The band-gap energy is 3.5 eV for Y2Mo4O15, 3.87 eV for trilithium vanadate, 4.3 eV for dieuropium trioxide and 2.78 eV for Ba2Sb2O2S3.